| Crystal | Energy gap (eV) |
|---|---|
| LuNiAl | 0 |
| La3LuSe6 | 1.26 |